Cu₂HgSnSe₄ exhibits a band gap of 0.17 eV. The accepted value for the band gap of CsSn0.66Ge0.34Br3 is approximately 1.9 eV. Consider CsSn₂Br₅, which has a band gap of about 3.3 eV. Consider Ag₂BaSnSe₄, which has a band gap of approximately 1.42 eV. Tin diiodide is known to have a band gap of about 2.4 eV. CeSn₃ has no band gap: it is a metal.